Ti₇₅Nb₂₅ is metallic, so its band gap is 0 eV. Ti0.9688V0.0312O2 is a wide-gap material. Its band gap is approximately 3.22 eV.